| Crystal | Energy gap (eV) |
|---|---|
| BaBi2Nb2O9 | 3.3 |
| Tb4O4Se3 | 1.38 |